The valence and conduction bands of lithium barium fluoride (LiBaF3) are separated by around 9.8 eV. Cu2BaGeS4 exhibits a bandgap of about 2.49 eV. For Ba3NaN, the bandgap is zero. BaBiTe3's bandgap is 0.26 eV.